Some typical values of the band-gap energy are 3.5 eV for Sm₂Ti₂O₇ and 3.06 eV for Ti0.96Cu0.04O2.